ScPdSi is a metal, with no band gap.

The band gap of Ge2Pd2Yb is 0 eV, as it is metallic.

PdSn is a metallic conductor, and has no band gap.

CePd2In has a band gap of 0 eV. It is a metal.